The conduction band of Cu₃TiO₄ lies 2.15 eV above its valence band. It takes about 2.67 eV to lift an electron across the band gap of PbFe0.5Nb0.5O3. What is the band gap of lithium hexatitanate (Li₂Ti₆O₁₃)? It is around 3.52 eV. Ba₂Mn₂Sb₂O is characterized by a band gap of 0.59 eV. Ho₄O₄Se₃ is a semiconductor with a band gap of about 1.34 eV. For holmium orthoferrite (HoFeO₃), Eg = 2.07 eV.